Nb3Ag has a gap of 0 eV. It is a metal.

NbP is metallic, so its gap is 0 eV.

NbGe2 is metallic, so its gap is 0 eV.

NbCu3Se4 is a semiconductor. Its gap is 2.14 eV.

SmNbO4 is a wide-gap material whose gap is about 4.95 eV.

EuNbO4 is a wide-gap material. Its gap is 4.73 eV.